{"formula": "ScTlS2 (P63/mmc, powder)", "source": "measured", "unit cell": "a = 3.761 Å, c = 14.942 Å"}
{"formula": "PWO5 (Pnma)", "source": "measured", "unit cell": "a = 5.289 Å, b = 12.339 Å, c = 13.032 Å, 15.19 Å³ per atom"}
{"formula": "Sc2Si2O7 (C2/m)", "source": "measured", "unit cell": "a = 6.503 Å, b = 8.498 Å, c = 4.682 Å"}
{"formula": "C7H5F2NO (P21, 123 K)", "source": "measured", "unit cell": "10.34 Å³ per atom"}
{"formula": "PbTi0.9Pd0.1O2.9 (P4mm, doped, tetragonal perovskite)", "source": "measured", "unit cell": "a = 3.901 Å"}
{"formula": "Cs2NaInF6 (Fm-3m)", "source": "measured", "unit cell": "a = 8.905 Å, 17.65 Å³ per atom"}
{"formula": "Co0.8Ni0.2Zr2 (I4/mcm, 303 K)", "source": "measured", "unit cell": "a = 6.375 Å, c = 5.428 Å"}
{"formula": "Ca3Al2Si3O12 (Ia-3d, 293 K)", "source": "measured", "unit cell": "a = 11.619 Å, 9.80 Å³ per atom"}
{"formula": "NaC6O3NH6S (P21/c, 120 K)", "source": "measured", "unit cell": "10.87 Å³ per atom"}
{"formula": "Sr2Ni0.2Zn0.8TeO6 (C2/m)", "source": "measured", "unit cell": "c = 5.647 Å"}
{"formula": "Y2O3 (Ia-3)", "source": "measured", "unit cell": "a = 10.596 Å, 14.87 Å³ per atom"}
{"formula": "EuC3O5N9H10 (Fmm2, 296 K)", "source": "measured", "unit cell": "a = 6.739 Å, b = 11.333 Å, c = 14.282 Å, 9.74 Å³ per atom"}
{"formula": "H2C4S2N3 (C2/c, 323 K)", "source": "measured", "unit cell": "12.88 Å³ per atom"}
{"formula": "CsTbS2 (R-3m)", "source": "measured", "unit cell": "a = 4.102 Å, c = 24.004 Å"}
{"formula": "UPbSe2O8 (Pmc21, 293 K)", "source": "measured", "unit cell": "a = 11.991 Å, b = 5.781 Å, c = 11.252 Å, 16.25 Å³ per atom"}
{"formula": "GdCu(WO4)2 (P-1)", "source": "measured", "unit cell": "a = 7.15 Å"}
{"formula": "CaSO4 (Cmcm, powder, 295 K)", "source": "measured", "unit cell": "c = 7.003 Å"}
{"formula": "LuCoGa5 (P4/mmm, HoCoGa5-type tetragonal)", "source": "measured", "unit cell": "a = 4.184 Å, c = 6.718 Å"}
{"formula": "C14H18CoN2O5 (Pm, 230 K)", "source": "measured", "unit cell": "11.50 Å³ per atom"}
{"formula": "Bi2O3 (P-4b2)", "source": "measured", "unit cell": "a = 7.74 Å, c = 5.63 Å, 16.86 Å³ per atom"}
{"formula": "K3NdP2S8 (P21/c, 220 K)", "source": "measured", "unit cell": "26.24 Å³ per atom"}
{"formula": "Sr2VO4 (I4/mmm, powder, 305 K)", "source": "measured", "unit cell": "a = 3.839 Å, c = 12.548 Å"}
{"formula": "C8H8Br2N2OSTe (P-1, 173 K)", "source": "measured", "unit cell": "13.19 Å³ per atom"}
{"formula": "Mg2SiNi3 (R-3m)", "source": "measured", "unit cell": "a = 5.004 Å, c = 11.089 Å"}